What is the band gap of GaP? It is about 2.26 eV.

It takes approximately 1.7 eV to lift an electron across the band gap of AgBi(PS3)2.

The valence and conduction bands of RbPAuSe3 are separated by around 1.95 eV.

Cd3P2 is a semiconductor with a band gap of 0.55 eV.

The band gap in Al0.44In0.56P amounts to 2.33 eV.

MnP is metallic, so its band gap is 0 eV.